NiNb₃S₆ has a bandgap of 0 eV. It is a metal.

Na₆ZnS₄ is a wide-gap material whose bandgap is about 3.47 eV.

Cu₂MnGeS₄'s bandgap is about 2.21 eV.

Li₂BaGeS₄ is a wide-gap material whose bandgap is 3.66 eV.

It takes about 2.3 eV to lift an electron across the bandgap of BaCu₂S₂.

Another example is HfS0.51Se1.49, with a bandgap of 1.35 eV.